Band gap
- UNi2Ge2: 0 eV
- Ba3GeO: 0.58 eV
- Na8Mn2(Ge2Se6)2: 1.95 eV
- LaAl2Ge2: 0 eV
- GeFe2O4: 2.3 eV
- Fe2Ge2La: 0 eV
- Bi12GeO20: 3.25 eV
- RbGaGeS4: 3.26 eV
- EuCdGeS4: 2.5 eV
- Ge8Sb2Te11: 0.58 eV